Laboratory data

composition, source, band gap [eV]
InCuSeS (I-42d), experimental, 1.2
"In6S7 (P21/m, optical band-edge spectroscopy)", experimental, 0.93
"ZnS (F-43m, zincblende, measured value quoted from literature, 19 K)", experimental, 3.85
"FeSb2 (Pnnm, orthorhombic Pnnm, temperature-dependent optical conductivity, along a)", experimental, 0.02
"Sr0.95La0.05TiO3 (Pm-3m, diffuse reflectance)", experimental, 3.02
"FeSb2 (Pnnm, orthorhombic marcasite-type, infrared reflectivity, 10 K)", experimental, 0.03
"LaCoO3 (R-3c, at an unstated temperature, by optical conductivity)", experimental, 0.3
"Cs2AgBiBr6 (Fm-3m, film, optical absorption)", experimental, 2.31
"HfS2 (P-3m1, transmittance and thermoreflectance, 20 K)", experimental, 2.06
"EuZn2As2 (P-3m1, surface, (001) face, trigonal, scanning tunneling spectroscopy, 77 K)", experimental, 1.5
"Ag2SrSiS4 (I-42m, powder, tetragonal Ag2BaGeS4 type, diffuse reflectance)", experimental, 2.08
"Sr2TiO4 (I4/mmm, powder, photoelectrochemical photocurrent spectrum)", experimental, 3.25